For rhodium diarsenide, the band gap is 1.15 eV. The band gap of URh₂Ge₂ is 0 eV, as it is metallic. Rhenium has a band gap of 0 eV. It is a metal. The band gap of Re₂Zr is 0 eV, as it is metallic. Cd₂Re₂O₇ is a metallic conductor, and has no band gap. V₃Re is a metallic conductor, and has no band gap.